SrSn(PO₄)₂ ($E_g$ = 3.76 eV) is a wide-gap material. NiO is a wide-gap material. Its bandgap is approximately 3.85 eV. C₁₈H₁₀Cl₂O₂S₂ is a semiconductor with a bandgap of 2.08 eV. Sr0.98Ba0.02SnO3 has a 3.97 eV bandgap. V₅O₉ has a bandgap of approximately 0.2 eV. PbBiO₂Br has a 2.47 eV bandgap. K₂Ti₆O₁₃ is a wide-gap material. Its bandgap is around 3.5 eV. NdNiO₃'s bandgap is 0.2 eV. Li0.062Ni0.938O is known to have a bandgap of about 3.89 eV. The bandgap of SbTaO₄ is about 3.7 eV.